| compound | ordered moment [μB], measured |
|---|---|
| Yb2Pt2Pb (P42/mnm, powder, tetragonal U2Pt2Sn-type, for Yb, 0.5 K) | 3.8 |
| Sr2MnGe2O7 (P-421m, powder, for Mn, 2.5 K) | 4 |